{"formula": "CsNbWO6 (Fd-3m, diffuse reflectance)", "source": "lab-measured", "band gap [eV]": 3.5}